The band gap is 3.8 eV for Ba2YNbO6 and 3.7 eV for BaTi4O9.